- BH4N (Pbcm, 180 K): unit cell (experimental) a = 4.38 Å, b = 12.19 Å, c = 11.18 Å, 8.3 Å³ per atom
- FeOF (P42/mnm): unit cell (experimental) a = 4.65 Å, c = 3.05 Å
- BaFe2S2O (Pmmn, powder, 293 K): unit cell (experimental) a = 4 Å, b = 9.57 Å, c = 6.48 Å
- YLiGa4 (P-6m2): unit cell (experimental) a = 4.32 Å, c = 6.87 Å
- Mn5C12O12 (P6/mmm, 293 K): unit cell (experimental) a = 7.47 Å, c = 5.85 Å, 9.7 Å³ per atom
- Ba3LuRu2O9 (P63/mmc, 6-layer polytype, powder, 1.5 K): unit cell (experimental) a = 5.84 Å, c = 14.4 Å
- Mg2Sn (Fm-3m, powder, cubic antifluorite, 300 K): unit cell (experimental) a = 6.77 Å
- Sr2FeO4 (I4/mmm, powder, 1.8 K): unit cell (experimental) a = 3.85 Å, c = 12.37 Å
- Ag6Mo2ClO7F3 (P3m1): unit cell (experimental) a = 7.45 Å, c = 5.92 Å, 15.0 Å³ per atom
- PuTe (Fm-3m): unit cell (experimental) a = 6.18 Å, 29.5 Å³ per atom
- Sr2NiO2Cl2 (I4/mmm, powder, 295 K): unit cell (experimental) a = 4.04 Å
- ScGaCu2 (Fm-3m): unit cell (experimental) a = 6.16 Å, 14.6 Å³ per atom